Consider Cu1.97Zn0.98Ge0.09Si0.93Se4, which has a band gap of 2.04 eV. The valence and conduction bands of AgCrSe₂ are separated by 0.5 eV.